For Li2In2GeS6, the band gap is about 3.45 eV. The valence and conduction bands of Li2ZnSnSe4 are separated by 2.0 eV. With a band gap of approximately 10.3 eV, LiYF4 is an insulator. Li3SrMnN3 has a band gap of 1.11 eV. What is the band gap of LaVO4? It is 3.5 eV. LaRhSn has a band gap of 0 eV. It is a metal.